CuSeTe is metallic, so its band gap is 0 eV.

K₂Cu₂Sn₂Se₆ ($E_g$ = 1.04 eV) is a semiconductor.

With a band gap of approximately 2.1 eV, Tl₂SiSe₃ is a semiconductor.

Take the band gap of TlErP₂Se₆ to be 2.13 eV.

Going from Ba₂YInSe₅ to NaInS0.5Se1.5, the band gap rises from 2.31 eV to 2.48 eV.